Some typical values of the band gap are 0.17 eV for GaV4Se8 and 0 eV for PuCoGa5.